| compound | unit cell, experimental |
|---|---|
| CuH14C4N2Cl4 (P21/c, 295 K) | 10.38 Å³ per atom |
| Fe4As2O11 (P-1) | a = 6.461 Å, b = 6.594 Å, c = 5.036 Å |
| LaI3O9 (Cc, 293 K) | 15.50 Å³ per atom |
| Ce4Se3O4 (Amm2) | b = 4.048 Å |